| Material | Gap (eV) |
|---|---|
| GeSe₂ | 2.5 |
| Ge0.946Sn0.054 | 0.61 |
| Tl₂GeS₃ | 2.3 |
| Ag₈GeS₆ | 1.39 |
| V₂GeN | 0 |
| Ag₄Ge | 0 |
| Tl₂GeTe₅ | 0.17 |
| Na₂In₂GeS₆ | 3.17 |
| CeRhGe₃ | 0 |
| GeS0.46Se0.54 | 1.36 |